The conduction band of Cs2SnCl2.57Br3.43 lies about 3.51 eV above its valence band. Pb3.0SBr2.6I1.5 is a semiconductor whose bandgap is around 2.33 eV. Cs2NaLu0.995Ce0.005Br6's bandgap is 6.46 eV. BiOBr0.125I0.875 is a semiconductor. Its bandgap is 1.75 eV.